Cs4CuSb2Cl12 (E_g = 1.0 eV) is a semiconductor. The valence and conduction bands of Rb1.54Cu0.77Ti7.23O16 are separated by 2.35 eV. Cu3AsSe4 (I-42m) is a semiconductor with a forbidden gap of approximately 0.88 eV. The forbidden gap of NaZrCuS3 (1.4 eV) is narrower than that of Cu6Si6O18 (3.52 eV). Cu2CeSe3 and Cu2.10Zn1.02Ge0.77Si0.20Se4 have forbidden gaps of 0.22 and 1.41 eV, respectively. What is the forbidden gap of CuFe2Ge2? It has none, as it is a metal. Cu6Ge6O18 exhibits a forbidden gap of about 3.47 eV. The forbidden gap of copper aluminum telluride (CuAlTe2) is about 2.06 eV.